Ga0.878In0.122As0.113Sb0.887
Band gap: 0.58 eV

rubidium antimonide (Rb3Sb)
Band gap: 1.0 eV